NbAgSe2O7
Forbidden gap: 3.12 eV

NbS2Cl2
Forbidden gap: 1.89 eV

LiNb3O8
Forbidden gap: 3.71 eV

SrNb2V2O11
Forbidden gap: 2.01 eV